What is the gap of Zr₃Ir? It has none, as it is a metal.

For Ir₃Th, the gap is zero.

The gap of U₃Ir is 0 eV, as it is metallic.

CeIrIn₅ has no gap: it is a metal.

What is the gap of Ge₁₀Ir₄Y₅? It has none, as it is a metal.

IrNb has a gap of 0 eV. It is a metal.

IrZn₂ is a metal, with no gap.

IrSb₂ is a semiconductor with a gap of 0.98 eV.

For EuIr₂Si₂, the gap is zero.

Sr₂CeIrO₆ has a gap of around 0.3 eV.